Band gap
- Te2V2O9: 2.0 eV
- La2O2SO4: 5.3 eV
- RbOs2O6: 0 eV
- trilead tetraoxide (Pb3O4): 2.14 eV
- MgCu2O3: 1.0 eV
- Y4AlSiNO8: 4.56 eV